Na0.3K0.7Ag2PS4
Band gap: 2.89 eV

NaSb3F10
Band gap: 5.0 eV

NaInS0.5Se1.5
Band gap: 2.48 eV

Na8Si46
Band gap: 0 eV

table salt (NaCl)
Band gap: 8.7 eV

Cs2NaLa0.995Ce0.005Br6
Band gap: 5.95 eV